| Material | Eg (eV) |
|---|---|
| Rb2LiVO4 | 3.8 |
| rubidium hexachlorotellurate | 2.38 |
| rubidium lanthanum tantalate | 3.88 |
| RbTiPO5 | 3.35 |
| Rb2Ag2GeSe4 | 1.83 |
| Rb2AgPS4 | 2.6 |